CuI (F-43m) was studied experimentally, and its unit cell equals a = 6.054 Å, 27.74 Å³ per atom.
As measured, CaTiO3 (Pnma, polycrystal, 295 K) is found to have a unit cell of b = 7.648 Å.
As measured, Ni2Zn(PO4)2 (P21/c, 295 K) is found to have a unit cell of a = 5.872 Å, b = 4.71 Å, c = 10.155 Å.
Dy4Ti(SeO)4 (C2/m, powder, 295 K) was studied experimentally, and its unit cell equals a = 15.596 Å, c = 9.589 Å.
As measured, Cd0.9894Bi0.0222Se0.9884 (P63mc, film) is found to have a unit cell of a = 4.299 Å, c = 7.03 Å.
CdMg(CO3)2 (R-3, powder, 295 K) was studied experimentally, and its unit cell equals a = 4.779 Å, c = 15.688 Å.
As measured, CaMnO3 (Pnma, ceramic, orthorhombic perovskite, Pnma setting, 300 K) is found to have a unit cell of a = 5.279 Å, b = 7.444 Å.
As measured, RbCu2H3(SeO5)2 (C2/m) is found to have a unit cell of a = 9.246 Å, b = 6.483 Å, c = 7.94 Å.
As measured, Zn0.98Mn0.02O (P63mc, doped, wurtzite (B4), 300 K) is found to have a unit cell of a = 3.248 Å, c = 5.204 Å.
BaTiO3 (P4mm, tetragonal perovskite, 300 K) was studied experimentally, and its unit cell equals a = 3.993 Å, c = 4.036 Å.
As measured, Gd2CuTe2S2O14 (P-1, 100 K) is found to have a unit cell of 13.49 Å³ per atom.
NbC (Fm-3m, powder) was studied experimentally, and its unit cell equals a = 4.468 Å.
As measured, NdPO4 (P21/c) is found to have a unit cell of 12.14 Å³ per atom.
As measured, LiSi3Pd (I4mm) is found to have a unit cell of a = 4.12 Å, c = 10.475 Å, 17.78 Å³ per atom.
Al0.5CoCu0.5FeNi2 (Fm-3m, fcc solid solution (A1)) was studied experimentally, and its unit cell equals a = 3.587 Å.
As measured, FeGe (P213) is found to have a unit cell of a = 4.689 Å, 12.89 Å³ per atom.